What is the band gap of CeNi2Sn2? It has none, as it is a metal.

CePtSi3 is metallic, so its band gap is 0 eV.

Consider CeZn3P3, which has a band gap of around 0.37 eV.

The valence and conduction bands of Ce3Sb4Au3 are separated by around 0.07 eV.